The band gap of lanthanum chromium triantimonide is 0 eV, as it is metallic.

Cr2B5 is metallic, so its band gap is 0 eV.

Holmium chromite is a wide-gap material with a band gap of about 3.29 eV.

CrPS4 (C2) exhibits a band gap of approximately 2.0 eV.

How wide is the band gap in Ba2Cr4GeSe10? It's about 0.64 eV.

The band gap in ZnCr2Se4 amounts to about 1.28 eV.

Na2Cr3As3 has a band gap of 0 eV. It is a metal.

The band gap is 2.6 eV in chromium orthovanadate, against 1.2 eV in chromic iodide.

What is the band gap of chromic chloride? It is 3.0 eV.